[experimental] Si (Fd-3m): Depth of the gold acceptor level (0/-) below the conduction band edge in Au-doped Si: value = 0.54 eV
[experimental] GaN (P63mc, film): Optical absorption edge of heavily Si-doped GaN at the top of a doping series (electron concentrations up to 2.9e20 cm-3), up from 3.49 eV at the low end of the series. It includes Burstein-Moss filling of the conduction band, so it is not the fundamental gap: value = 3.72 eV
[experimental] GaSb (F-43m, (110) face): Surface-state gap on the clean cleaved (110) face of a bulk GaSb crystal, at the X point of the surface Brillouin zone: empty Ga dangling-bond state minus filled Sb dangling-bond state, +/-0.05 eV. It is not the fundamental gap (0.72 eV in the bulk) and not a thin-film value: value = 2.3 eV
[experimental] GaP (F-43m, 14 K): Bowing parameter b of the indirect gap of Ga(1-x)Al(x)P at 14 K, for x from 0 to 0.8, in Eg = 2.338 + 0.19x - b x(1-x) eV; positive b means the gap lies below the straight line between GaP and AlP: value = 0.13 eV